Laboratory data

formula	unit cell (experimental)
LuB2C (Pbam)	a = 6.743 Å
TbHC3O6 (Pnma, 296 K)	a = 7.014 Å, b = 10.608 Å, c = 6.602 Å, 11.16 Å³ per atom
TbI3O9 (P21/c)	15.23 Å³ per atom
BiOCl (P4/nmm, powder)	c = 7.383 Å
Na2Cd3P4O14 (P-1)	12.42 Å³ per atom
LiEu4(BN2)3 (Im-3m)	a = 7.425 Å
LaNiSn (Pnma, polycrystal)	c = 7.552 Å
CeAuAl4Ge2 (R-3m)	a = 4.238 Å, c = 31.613 Å
Co2VSn (Fm-3m)	a = 5.98 Å
YCo5 (P6/mmm)	a = 4.928 Å, c = 3.992 Å
RhN2 (Pnnm)	a = 3.982 Å, b = 4.858 Å, c = 2.834 Å
YNi5 (P6/mmm)	a = 4.892 Å, c = 3.975 Å